Some typical values of the band gap are 2.82 eV for Ce3Br(SiS4)2, 2.3 eV for Os2Si3, 4.64 eV for Ba2In2Si3O10S, 0 eV for CeRhSi2, 0.78 eV for Mg2Si and 2.56 eV for Ce6Si4S17.